Bismuth iridate is a metallic conductor, and has no band gap. TaIrGe is a semiconductor with a band gap of 1.64 eV. The band gap of Ir2Lu is 0 eV, as it is metallic. LaIrSi has a band gap of 0 eV. It is a metal.